V3Au has a gap of 0 eV. It is a metal. What is the gap of Na3VS4? It is 2.1 eV. The gap in ScV0.1P0.9O4 amounts to 4.24 eV. Another example is Cu3O4V, with a gap of around 1.17 eV. Ba2V2O7 has a gap of approximately 3.09 eV. What is the gap of VI3? It is 0.7 eV. ZnV2O6 has a gap of 2.09 eV. Cd2BiVO6 is a semiconductor. Its gap is 2.78 eV. Consider Ti0.9688V0.0312O2, which has a gap of about 3.22 eV. LiVCuO4's gap is about 2.15 eV.